Some typical values of the band gap are 1.9 eV for Y2Ti2O5S2, 0 eV for CuSSe, 1.3 eV for Bi2S3, 2.8 eV for La2S3, 3.7 eV for ZnCaOS, 2.28 eV for Cu0.665Ga0.635Ge0.36S2, 3.73 eV for SrGe2O3S2, 2.5 eV for EuCdGeS4, 0 eV for ScS and 0 eV for TlMo6S8.